Ba4Hf1.056Zr2.944S12 is a semiconductor whose band gap is 1.88 eV.

CdSnSCl2 (Eg = 2.87 eV) is a semiconductor.

The conduction band of cadmium aluminum sulfide (CdAl2S4) lies around 4.2 eV above its valence band.

With a band gap of 1.96 eV, BaHf0.64Zr0.36S3 is a semiconductor.